Band gap
- Lu0.5Sc0.5FeO3: 1.75 eV
- BaCsFe₄As₄: 0 eV